Molybdenum(IV) telluride (MoTe₂) is known to have a band gap of 1.0 eV. Eg(Ga2Se1.2Te1.8) = 1.3 eV. Cadmium tellurite (CdTeO₃) has a wider band gap (3.9 eV) than Cd0.9Be0.1Te (1.72 eV). The band gap of GaTe0.6Se0.4 is 1.78 eV. Pd1.25Te2 is a metallic conductor, and has no band gap. For GaSe0.7Te0.3, Eg = 1.79 eV. Sb1.97Cr0.03Te3 has a 0.17 eV band gap. Lithium gallium telluride (LiGaTe₂) is characterized by a band gap of 2.31 eV. Bi₃Te is a metal, with no band gap.